Bandgap
- LaS0.513Se0.487F: 2.35 eV
- Ag₂ZrF₂(SeO₃)₂: 3.12 eV
- Ba₃Sc₂Cu₂Se₂O₅: 3.09 eV
- Mg(ScSe₂)₂: 2.3 eV